The band gap is 1.8 eV for K7TaAs4, 3.68 eV for SmTaO4, 0 eV for Ta2Ge, 0 eV for RuSiTa, 1.5 eV for CuTaN2 and 3.8 eV for PbTa4O11.